Measured properties

Q: What unit cell has been measured for Li (Im-3m, 98 K)?
A: a = 3.48 Å.